Band gap
- Co₂GeO₄: 3.16 eV
- Co₂Ge₃Te₃: 0.77 eV
- Y₃Co: 0 eV
- Co₃In₂S₂: 0 eV